AlLa is a metal (E_g = 0 eV). It takes 3.0 eV to lift an electron across the band gap of LaMg6Ga6S16. LaRh3 is a metal, with no band gap. LaRhSi3 has a band gap of 0 eV. It is a metal. The band gap of LaRu4P12 is 0 eV, as it is metallic. Sr0.95La0.05TiO3 is a wide-gap material whose band gap is around 3.02 eV.